Reported measurements

compound & method & value [mol% Ti2O3] \\
\hline
Al2O3 (R-3c): Solubility limit of Ti2O3 (Ti3+ on Al sites) in corundum Al2O3 at 1710 °C under high-purity argon & experiment & 2.7 \\